CsCdGdSe3
Forbidden gap: 2.6 eV

Ca2CdAs2
Forbidden gap: 1.0 eV

CCdTS (Cu2CdSnS4)
Forbidden gap: 1.38 eV

Li2CdSnS4
Forbidden gap: 3.26 eV

Zn0.05Cd0.95S
Forbidden gap: 2.48 eV

Tl4CdI6
Forbidden gap: 2.8 eV

Cd0.99Be0.01Te
Forbidden gap: 1.53 eV

cadmium selenogallate (CdGa2Se4)
Forbidden gap: 2.43 eV

Cd3Se3O10
Forbidden gap: 4.39 eV

Cd(InTe2)2
Forbidden gap: 1.15 eV